Some typical values of the band gap are 0 eV for CuFe₂Ge₂ and 2.2 eV for CsSmGeSe₄.